Reported measurements

## Ti0.23Nb0.77C (Fm-3m)
Lab-measured results
Young's modulus: 517 GPa

## Cr3C2 (Pnma, polycrystal)
Lab-measured results
Young's modulus: 459 GPa

## Ru (P63/mmc)
Lab-measured results
Young's modulus: 475.8 GPa

## PbGa6Te10 (P3221, ceramic, alpha, trigonal filled beta-Mn type, 298 K)
Lab-measured results
Young's modulus: 36.8 GPa

## LaNi4.5Al0.5 (P6/mmm, 0 K)
Lab-measured results
Young's modulus: 151.2 GPa

## Ti2CS (P63/mmc, polycrystal)
Lab-measured results
Young's modulus: 316 GPa

## ZrCoSb (F-43m)
Lab-measured results
Young's modulus: 207 GPa

## TaC0.994 (Fm-3m, 296 K)
Lab-measured results
Young's modulus: 537.7 GPa

## Fe0.655Ni0.345 (Fm-3m)
Lab-measured results
Young's modulus: 148 GPa